Y3GaO6
Band gap: 5.49 eV

YCuOSe
Band gap: 2.58 eV

KTa0.5Nb0.5O3
Band gap: 3.6 eV

ZnCd3O4
Band gap: 2.8 eV

YMn2O5
Band gap: 1.21 eV

ErCrO3
Band gap: 3.28 eV